GaTaO4
Band gap: 4.61 eV

Cu0.735Ga0.71Ge0.285S2
Band gap: 2.11 eV

AuGa
Band gap: 0 eV

BaGa2GeS6
Band gap: 3.26 eV

CdGa2Se4
Band gap: 2.43 eV

GaFeO3
Band gap: 2.7 eV